{"formula": "Ni (Fm-3m, polycrystal): Re-Ni nearest-neighbour distance around substitutional Re in fcc Ni with 5 at.% Re, at low temperature (neighbours relax outward from the pure Ni distance)", "source": "experimental", "value [A]": 2.513}
{"formula": "InTe (I4/mcm, powder, 80 K): Distance from Se on a Te site to its two closest chalcogen atoms (third shell), with 30% of the Te in InTe replaced by Se (uncertainty 0.016 A)", "source": "experimental", "value [A]": 3.821}
{"formula": "Al5Mo (P321): Lattice constant a (hexagonal axes) of the rhombohedral R-3c room-temperature form of MoAl5, with 6 formula units per cell", "source": "experimental", "value [A]": 4.951}
{"formula": "AgSbTe2 (P4/mmm, powder, 295 K): Lattice constant a (hexagonal axes) of AgSbTe2 refined in the cation-ordered R-3m structure at room temperature; Raman and NMR favour R-3m, while diffraction alone fits P4/mmm almost equally well", "source": "experimental", "value [A]": 4.295}
{"formula": "ZnGeN2 (Pna21, powder): Long in-plane orthorhombic lattice constant (b in standard Pna21) of ZnGeN2 with mostly disordered Zn and Ge, grown at 758 C; disorder shortens it from 6.450 A in fully ordered material grown at 914 C", "source": "experimental", "value [A]": 6.383}
{"formula": "BaTiO3 (P4mm, film): Repeat period along the growth direction of a (001) superlattice of 4 unit cells of BaTiO3 and 4 of SrTiO3 (8 perovskite cells in all), coherently strained to SrTiO3; uncertainty 0.5 A", "source": "experimental", "value [A]": 32.3}
{"formula": "WS2 (P63/mmc, monolayer, 1H monolayer, 6 K): inward relaxation of the surface S atoms closest to Cr_W", "source": "experimental", "value [A]": 0.14}
{"formula": "Mg (P63/mmc, powder, 300 K): Lattice constant c of hcp Mg under a pressure of 17.65 GPa at 300 K (about 5.21 A at zero pressure)", "source": "experimental", "value [A]": 4.726}
{"formula": "Sr2CrReO6 (Fm-3m, film): Out-of-plane lattice constant c (double-perovskite cell) at nearly zero (001) biaxial strain, in-plane a = 7.806 A; reference film of a strain series", "source": "experimental", "value [A]": 7.86}
{"formula": "Na (Im-3m, 300 K): Cubic lattice constant of Na in the I-43d (cI16) phase, a distorted 2x2x2 superstructure of bcc with 16 atoms per cell, at 108 GPa and 300 K", "source": "experimental", "value [A]": 5.461}
{"formula": "BeO (P63mc): Lattice constant c under 2.2 GPa of hydrostatic pressure (down from 4.3776 Å at ambient pressure)", "source": "experimental", "value [A]": 4.3614}
{"formula": "AlPd (Pm-3m, polycrystal, 300 K): Mn-Pd second-neighbour distance at 300 K (±0.023 Å) around Mn on the Pd site of B2 AlPd, with nominally half of the Pd replaced by Mn (Al2MnPd)", "source": "experimental", "value [A]": 3.026}
{"formula": "Y (Im-3m, powder, 300 K): Lattice constant c (the short axis) of the Fddd phase of yttrium (oF16, 16 atoms per cell), measured under 138 GPa at 300 K", "source": "experimental", "value [A]": 2.728}
{"formula": "SnSe2 (P-3m1, powder): Lattice constant c under 10.0 GPa of hydrostatic pressure, down from 6.13 A at zero pressure", "source": "experimental", "value [A]": 5.55}
{"formula": "K2SnCl6 (P4/mnc): Measured lattice constant a of the cubic Fm-3m phase (conventional cell of four formula units), stable above 262 K; temperature of measurement not stated", "source": "experimental", "value [A]": 9.99}
{"formula": "CaMoO4 (I41/a): Lattice constant a of scheelite CaMoO4 under a hydrostatic pressure of 5.10 GPa, down from 5.222 A at ambient pressure", "source": "experimental", "value [A]": 5.138}
{"formula": "Bi2TeSe2 (R-3m, powder): lattice constant a (hexagonal axes) of the R-3m phase compressed to 10.7 GPa, where the C2/m phase has begun to form (4.2026 A at 0.4 GPa)", "source": "experimental", "value [A]": 3.9983}
{"formula": "GaP (F-43m, nanostructure): Hexagonal lattice constant c (two bilayers) of GaP grown in the wurtzite structure instead of zinc blende (the value itself, not a difference)", "source": "experimental", "value [A]": 6.3353}
{"formula": "LaB6 (Pm-3m, 300 K): Cubic lattice constant under 26.7 GPa of pressure, down from 4.1581 A at ambient pressure", "source": "experimental", "value [A]": 3.9958}
{"formula": "C5H12O4 (I-4): Lattice constant c (normal to the hydrogen-bonded sheets) of tetragonal (I-4) pentaerythritol under a pressure of 1.15 GPa, down from 8.733 A at 0.1 MPa and 291 K", "source": "experimental", "value [A]": 8.267}
{"formula": "V2ZnO4 (Fd-3m, polycrystal, 300 K): Nearest-neighbour V-V distance at 300 K in cubic ZnV2O4 with 10% of the Zn replaced by Co, by X-ray diffraction; slightly shorter than the 2.97446 Å of the undoped sample", "source": "experimental", "value [A]": 2.9738}
{"formula": "Si (Fd-3m, film): Nearest-neighbour Ga-Si bond length around dilute substitutional Ga in silicon (+/-0.01 A), 0.03 A longer than the host Si-Si bond of 2.35 A", "source": "experimental", "value [A]": 2.38}
{"formula": "SiO2 (P3221): Lattice constant c of alpha-quartz under 19.01 GPa of hydrostatic compression; it shrinks from 5.4067 A at ambient pressure", "source": "experimental", "value [A]": 5.135}
{"formula": "Ni3S4 (Fd-3m, powder, 295 K): Mean Ni-S bond length (+/-0.02 A, averaged over tetrahedral and octahedral Ni) in Fe0.75Ni2.25S4, where Fe replaces Ni on octahedral sites; it shortens as Fe content rises", "source": "experimental", "value [A]": 2.23}